How wide is the band gap in Li2PdO3? It's 2.29 eV. Li2WO4 exhibits a band gap of 4.1 eV. $E_g$(Li2CoSn3S8) = 1.36 eV. Li0.031Ni0.969O has a 3.84 eV band gap.